Cs3Bi1.2Sb0.8Br9
Band gap: 2.47 eV

Y2GdSbO7
Band gap: 2.44 eV

Cu3SbSe3
Band gap: 0.95 eV

ScNiSb
Band gap: 0.38 eV